RbBr is an insulator. Its band gap is approximately 7.4 eV. $E_g$(Cs3(Sb0.43Bi0.57)2Br9) = 2.11 eV. $E_g$(Ba1.812H2.618Br) = 3.1 eV. Bi4Br3IO4 exhibits a band gap of around 2.02 eV.